Another example is Sn2SbS1.5Se0.5I3, with a forbidden gap of 1.55 eV. Pb2P2S6 is characterized by a forbidden gap of 2.57 eV. The valence and conduction bands of LaBS3 are separated by approximately 3.18 eV. What is the forbidden gap of HfSiS? It has none, as it is a metal. CsBa2SnS4Cl's forbidden gap is about 2.6 eV. Going from CaCe2S4 to Li2SrGeS4, the forbidden gap rises from 2.15 eV to 3.75 eV. Take the forbidden gap of Na0.3K0.7Ag2PS4 to be about 2.89 eV. How wide is the forbidden gap in BaBiBS4? It's 2.34 eV. Cu2HgGeS4 is a semiconductor. Its forbidden gap is 1.6 eV.